The forbidden gap is 0.97 eV for Ag8SiSe6, 2.5 eV for MnSe, 1.7 eV for Lu2EuSe4, 0.97 eV for SnSe0.67S0.3I0.03, 1.2 eV for RbHfCuSe3 and 2.58 eV for Ba3Sc2Ag2Se2O5.